How wide is the band gap in Pb₂MoO₅? It's 4.25 eV. PrZnAsO is characterized by a band gap of around 1.9 eV.